What is the band gap of Sr2CuO3? It is approximately 1.5 eV.

GaCuO2 (Pna21) has a band gap of 1.47 eV.

Eg(Na0.5Bi2.5Nb2O9) = 3.46 eV.

For Ba0.4Sr0.6Nb2O6, Eg = 3.35 eV.